Some typical values of the band gap are 1.91 eV for C8H22N2OBi2I8, 1.32 eV for BiSeI, 3.13 eV for NaBiMo1.5W0.5O8 and 2.56 eV for Bi2Mo0.94W0.06O6.